Aluminum monophosphide (AlP) is known to have a bandgap of about 2.45 eV. Uranium trialuminide (UAl3) has a bandgap of 0 eV. It is a metal.